{"formula": "NdCuSeO (P4/nmm)", "source": "measured", "unit cell": "a = 3.985 Å, c = 8.747 Å"}
{"formula": "Bi2Ir2O7 (Fd-3m, cubic pyrochlore, 90 K)", "source": "measured", "unit cell": "a = 10.311 Å"}
{"formula": "ZrTe (P-6m2, powder)", "source": "measured", "unit cell": "a = 3.76 Å, c = 3.86 Å"}
{"formula": "RbNbSiO5 (P212121)", "source": "measured", "unit cell": "a = 7.296 Å, b = 10.295 Å, c = 20.166 Å, 15.78 Å³ per atom"}
{"formula": "C10H10Cl2HgN6O2 (P-1, 298 K)", "source": "measured", "unit cell": "11.54 Å³ per atom"}
{"formula": "Tm4Si2S3O7 (I41/amd)", "source": "measured", "unit cell": "a = 11.581 Å, c = 13.412 Å, 14.05 Å³ per atom"}
{"formula": "Y3B7W (Cmcm)", "source": "measured", "unit cell": "a = 3.467 Å, b = 15.952 Å, c = 9.475 Å, 11.91 Å³ per atom"}
{"formula": "LiMn1.25Ti0.75O4 (Fd-3m)", "source": "measured", "unit cell": "a = 8.308 Å"}
{"formula": "Ba2NiH6O6 (P21/c, 298 K)", "source": "measured", "unit cell": "10.58 Å³ per atom"}
{"formula": "Tb3Co2.2Si1.8 (Cmcm)", "source": "measured", "unit cell": "a = 4.097 Å, b = 10.244 Å, c = 12.71 Å"}
{"formula": "YGa1.26Si0.74 (I41/amd, 120 K)", "source": "measured", "unit cell": "a = 4.093 Å"}
{"formula": "ZnTe (F-43m)", "source": "measured", "unit cell": "a = 6.07 Å, 27.96 Å³ per atom"}
{"formula": "Mn2FeWO6 (R3, polycrystal, 295 K)", "source": "measured", "unit cell": "a = 5.297 Å, c = 13.939 Å"}
{"formula": "C12H16Cl2N2Si (P-1, 173 K)", "source": "measured", "unit cell": "10.39 Å³ per atom"}
{"formula": "BaPr2CoS5 (I4/mcm)", "source": "measured", "unit cell": "a = 7.847 Å, c = 13.579 Å, 23.23 Å³ per atom"}
{"formula": "Mg2Mn(PO4)2 (P21/c, powder)", "source": "measured", "unit cell": "b = 8.341 Å"}
{"formula": "Sr3AlAs3 (Cmce, 200 K)", "source": "measured", "unit cell": "b = 6.565 Å"}
{"formula": "H10C6O (P212121, 150 K)", "source": "measured", "unit cell": "a = 5.374 Å, b = 7.039 Å, c = 15.191 Å, 8.45 Å³ per atom"}
{"formula": "PrCrO3 (Pm-3m)", "source": "measured", "unit cell": "a = 3.89 Å, 11.77 Å³ per atom"}
{"formula": "LuVO4 (I41/amd, powder)", "source": "measured", "unit cell": "a = 7.023 Å, c = 6.231 Å"}
{"formula": "CeCO3F (P-62c)", "source": "measured", "unit cell": "a = 7.117 Å, c = 9.762 Å, 11.90 Å³ per atom"}
{"formula": "EuSi2 (I41/amd)", "source": "measured", "unit cell": "a = 4.304 Å, c = 13.65 Å"}
{"formula": "Co3Se4 (C2/m, powder)", "source": "measured", "unit cell": "a = 12.1 Å, b = 3.57 Å, c = 6.18 Å"}
{"formula": "KTbH2C2SO9 (P21/c, 113 K)", "source": "measured", "unit cell": "11.68 Å³ per atom"}
{"formula": "VPt3 (I4/mmm, powder)", "source": "measured", "unit cell": "a = 3.839 Å"}
{"formula": "LaB5O9 (P21/c)", "source": "measured", "unit cell": "9.90 Å³ per atom"}
{"formula": "Pb2CS2O6 (Pnma)", "source": "measured", "unit cell": "a = 16.32 Å, b = 8.762 Å, c = 4.581 Å, 14.89 Å³ per atom"}
{"formula": "Mg3Hg (R32)", "source": "measured", "unit cell": "a = 8.351 Å, c = 25.845 Å, 21.68 Å³ per atom"}
{"formula": "Mn0.6Co0.4NiGe (P63/mmc)", "source": "measured", "unit cell": "a = 4.054 Å, c = 5.223 Å"}
{"formula": "Cs3GeSe3 (C2/c, 293 K)", "source": "measured", "unit cell": "37.58 Å³ per atom"}
{"formula": "Co0.7Fe0.3Ge (P213, film)", "source": "measured", "unit cell": "a = 4.649 Å"}
{"formula": "LaNi2AsN (Cmcm, powder, 300 K)", "source": "measured", "unit cell": "a = 3.716 Å, b = 11.415 Å, c = 6.979 Å"}